composition, source, value [cm-1/GPa]
"LiNbO3 (R3c, ferroelectric): E(TO5/6), uniaxial compression along y, Z(XX)Z geometry; positive = hardening under compression", lab-measured, 7.43
"GeO2 (P3221, powder): Pressure slope of the frequency of the strong 442 cm-1 A1 Raman mode of quartz-type GeO2 (positive = stiffens under compression)", lab-measured, 9.1
"Y2O3 (C2/m, nanostructure, 295 K): Linear pressure coefficient dω/dP of the Raman mode of monoclinic B-type Y2O3 at 407.0 cm-1 (zero pressure; tentatively Bg(5)); positive means the mode stiffens under hydrostatic compression", lab-measured, 3.99
"ZrSiTe (P4/nmm): Linear pressure coefficient of the higher-frequency A1g Raman mode (A1g^2, Zr and Te moving along c) of ZrSiTe under external pressure from 0 to 10 GPa (pressure, not biaxial strain); positive means the mode hardens on compression", lab-measured, 2.1